Na3In2P3 and InI3 (P21/c) have energy gaps of 1.27 and 2.71 eV, respectively. The energy gap of In4Se3 is 0.65 eV. Consider CuIn3Se5, which has an energy gap of 1.21 eV. LiInS2 is a wide-gap material. Its energy gap is 3.57 eV. With an energy gap of 1.48 eV, Ir6In32S21 is a semiconductor. Consider KInSnS4, which has an energy gap of 2.3 eV. PbIn6Te10's energy gap is 1.08 eV. The energy gap of Ce3In is 0 eV, as it is metallic. Consider Al0.9In1.1Se3, which has an energy gap of approximately 2.3 eV.